How wide is the gap in Ga2.25As0.75Se2.25? It's 1.7 eV. Zn3Ga2Te6 exhibits a gap of 1.53 eV. For BGGS (BaGa2GeS6), Eg = 3.26 eV. The accepted value for the gap of Cd2GaAgS4 is 2.28 eV. Sr2GaO3CuS is known to have a gap of about 2.43 eV. Gallium mononitride (GaN) is known to have a gap of about 3.4 eV.